NaSnAsS4's energy gap is 2.17 eV.

Nb4Sn has an energy gap of 0 eV. It is a metal.

SnCl2 has a 3.9 eV energy gap.

Sr2SnS3F2 is a wide-gap material. Its energy gap is approximately 3.06 eV.